Values from experiment

C14H5F4S2 (P21/c, 153 K) by measurement -> unit cell 11.56 Å³ per atom